Values from experiment

Tb2Ir3Ga9 (Cmcm, orthorhombic Y2Co3Ga9 type, 1.8 K) | lab-measured | saturation moment per atom 1.164 μB
GdBiPt (F-43m, 1.4 K) | lab-measured | saturation moment per atom 2.167 μB
Co3(SnS)2 (R-3m) | lab-measured | saturation moment per atom 0.1314 μB
Fe2CoGe (F-43m, polycrystal, 5 K) | lab-measured | saturation moment per atom 1.25 μB
Nd2Fe15Ga2 (R-3m, 4.2 K) | lab-measured | saturation moment per atom 1.9 μB
Co0.5Rh1.5MnSb (Fm-3m, 5 K) | lab-measured | saturation moment per atom 1.272 μB
SmMn2Ge1.4Si0.6 (I4/mmm, 1.5 K) | lab-measured | saturation moment per atom 0.468 μB
Ba2CdReO6 (I4/m, polycrystal, 2 K) | lab-measured | saturation moment per atom 0.021 μB
Ba2FeReO6 (Fm-3m) | lab-measured | saturation moment per atom 0.306 μB
ErCo2B2C (I4/mmm, polycrystal, 1.4 K) | lab-measured | saturation moment per atom 1.167 μB
CeCo10Mo2 (I4/mmm, 4.2 K) | lab-measured | saturation moment per atom 0.5 μB
YbCo2Si2 (I4/mmm, along a, 0.05 K) | lab-measured | saturation moment per atom 0.28 μB
MnCoVGa (Fm-3m, 5 K) | lab-measured | saturation moment per atom 0.0925 μB
MnSi0.5Ge0.5 (P213, B20 cubic chiral) | lab-measured | saturation moment per atom 0.5 μB
Cu2MnSn (Fm-3m) | lab-measured | saturation moment per atom 1.028 μB
CoSn(BO3)2 (R-3, powder, 1.8 K) | lab-measured | saturation moment per atom 0.213 μB
FeAl0.5B (Cmmm, 2 K) | lab-measured | saturation moment per atom 0.476 μB
Co2MnGe (Fm-3m) | lab-measured | saturation moment per atom 1.232 μB
Co0.13Fe2.87O4 (Fd-3m, nanostructure, 5 K) | lab-measured | saturation moment per atom 0.5019 μB
GdMnSi (P4/nmm) | lab-measured | saturation moment per atom 1.667 μB
EuCu2As2 (I4/mmm, ThCr2Si2-type body-centred tetragonal) | lab-measured | saturation moment per atom 1.39 μB
Ni1.75Mn1.25Sn (Fm-3m, 3 K) | lab-measured | saturation moment per atom 1 μB
Sc0.825Nb0.175Fe2 (P63/mmc, 4 K) | lab-measured | saturation moment per atom 0.8567 μB
Mn2Ga5 (P4/mbm) | lab-measured | saturation moment per atom 0.3871 μB